It takes 1.87 eV to lift an electron across the band gap of BaHf0.057Zr0.943S3.

Cu0.665Ga0.635Ge0.36S2 has a 2.28 eV band gap.

Nickel disulfide (NiS₂) is characterized by a band gap of 0.27 eV.

The band gap of Hf₂Se₃S (1.35 eV) is narrower than that of Na0.75Cu0.25In5S8 (1.85 eV).

Rb₂Sn₄S₉ is a semiconductor. Its band gap is 2.56 eV.

With a band gap of around 2.23 eV, LaS0.108Se0.892F is a semiconductor.

NbS₃ (P21/m) exhibits a band gap of around 0.38 eV.

K₂Na₂Sn₃S₈ has a wider band gap (2.38 eV) than dithallium sulfide (1.2 eV).